Some typical values of the bandgap are 1.65 eV for Zr0.8Ti0.2S3 and 1.67 eV for KSbS2.